cadmium osmate (Cd2Os2O7)
Forbidden gap: 0.08 eV

dimanganese trioxide
Forbidden gap: 0.45 eV